Band gap
- TaO2F: 4.1 eV
- GdSF: 2.53 eV